Values from experiment

BaNd2Ti3O10 (P21/m) | experimental | unit cell 13.0 Å³ per atom
P (P-1, 158 K) | experimental | unit cell 26.5 Å³ per atom
Nd(GaRh)2 (P4/nmm, powder) | experimental | unit cell a = 4.33 Å, c = 9.52 Å
KAg2Fe(VO4)2 (P-3, powder, 293 K) | experimental | unit cell a = 5.49 Å, c = 7.24 Å
BC2N (F-43m) | experimental | unit cell a = 3.6 Å
Rb2AsH5O6 (P21/c, 100 K) | experimental | unit cell 13.0 Å³ per atom
PrRhZn (Pnma) | experimental | unit cell a = 7.28 Å, b = 4.02 Å, c = 16.35 Å
Cu2CoSnSe4 (I-42m, powder, stannite) | experimental | unit cell a = 5.68 Å, c = 11.33 Å
MoBr3 (Pmmn) | experimental | unit cell a = 6.06 Å, b = 11.42 Å, c = 6.59 Å, 28.5 Å³ per atom
Co1.2MnGa1.8 (Fm-3m) | experimental | unit cell a = 5.83 Å
Al0.38Ga0.62N (P63mc) | experimental | unit cell a = 3.16 Å, c = 5.11 Å
YFeGe2O7 (P21/m) | experimental | unit cell 12.3 Å³ per atom